Reported measurements

compound & method & value [at.% In] \\
\hline
In (I4/mmm): Approximate indium content at which the indium-rich In-Hg solid solution changes from face-centred tetragonal to face-centred cubic as Hg is added (about 7 at.% Hg) & experiment & 93 \\